The conduction band of RbWTaO₆ lies 3.8 eV above its valence band. The conduction band of tungsten disulfide lies 1.35 eV above its valence band. Sodium tetratungstate (Na₂W₄O₁₃) is characterized by a bandgap of approximately 3.1 eV. How wide is the bandgap in CsTaWO₆? It's approximately 3.5 eV. It takes 2.96 eV to lift an electron across the bandgap of Li₂Co(WO₄)₂. What is the bandgap of tungsten semicarbide (W₂C)? It has none, as it is a metal. As₃W₂ is a metal, with no bandgap. Going from Mo0.91W0.09Te2 to BiFeWO₆, the bandgap rises from 0.98 eV to 2.35 eV. AgIn(WO₄)₂ is characterized by a bandgap of 3.12 eV.